The band gap of Lu₂Si₂O₇ is approximately 7.15 eV. What is the band gap of LuPO₄? It is approximately 8.27 eV.